| Material | E_g (eV) |
|---|---|
| Cd0.2995Hg0.7005Te | 0.23 |
| In0.4Ga1.6HgSe4 | 1.99 |
| Hg₃K | 0 |
| PbHg₃Ti₄O₁₂ | 2.12 |
| Cs₂HgSn₃S₈ | 2.72 |
| Cs₂Hg₆S₇ | 1.63 |